The gap is 3.8 eV for LuVO₄, 0 eV for VRe₃, 0.12 eV for V₆O₁₃, 2.09 eV for ZnV₂O₆, 0 eV for ScV₆Sn₆ and 2.4 eV for BiZn₂VO₆.